Band gap
- Au5Sn: 0 eV
- Sn4Se3S: 0.94 eV